The accepted value for the bandgap of P2Pd3S8 is 2.12 eV.

TlS is a semiconductor with a bandgap of about 0.9 eV.